It takes 0.4 eV to lift an electron across the bandgap of Pb0.6Ge0.4Se. It takes 3.0 eV to lift an electron across the bandgap of Rb4GeP4S12. It takes 2.06 eV to lift an electron across the bandgap of Na8Sn2(Ge2S6)2. Going from Cd4GeSe6 to Cu2SrGeS4, the bandgap rises from 1.77 eV to 2.8 eV. E_g(indium germanate) = 4.43 eV.